NdZnAsO possesses a band gap of 1.9 eV.

For Li2HfTeO6, the band gap is 3.98 eV.

$E_g$(LiGaO2) = 5.6 eV.

The band gap of C18H10Cl2O2S2 is around 2.08 eV.

BaSn(PO4)2 possesses a band gap of 3.65 eV.

Na3C3N3O3 exhibits a band gap of around 5.06 eV.